Some typical values of the gap are 2.42 eV for Li2CoSnS4 and 1.6 eV for LaErS3.